The forbidden gap of ZnIn2Se4 (1.82 eV) is narrower than that of La4Se3O4 (1.89 eV). Going from TlSbP2Se6 to Se (hexagonal), the forbidden gap rises from 1.68 eV to 1.8 eV. YVSe2O8 ($E_g$ = 2.7 eV) is a semiconductor. SnSe possesses a forbidden gap of 0.9 eV. For Ba2MnO2Ag1.86Se2, $E_g$ = 1.18 eV. Another example is Sn2SbSe2I3, with a forbidden gap of about 1.22 eV. CdGa2Se4 has a forbidden gap of around 2.43 eV. Cu2.10Zn1.02Ge0.77Si0.20Se4 is known to have a forbidden gap of around 1.41 eV.